E_g(GdScS3) = 2.1 eV. BaScCuS3 has a 2.06 eV band gap. LiInS2 is a wide-gap material with a band gap of 3.57 eV. For KInSn2S6, the band gap is around 2.17 eV. K2Au2SnS4 exhibits a band gap of 2.78 eV. SnS1.62Se0.38 has a 1.79 eV band gap. E_g(Sr2ScO3CuS) = 3.17 eV. CuGaSSe is a semiconductor. Its band gap is 2.08 eV. CsCuCe2S6's band gap is approximately 2.0 eV. Hf3Co(CuS4)2 is a narrow-gap material. Its band gap is approximately 0.22 eV.